LaI3
Band gap: 3.3 eV

La3Rh4Pb13
Band gap: 0 eV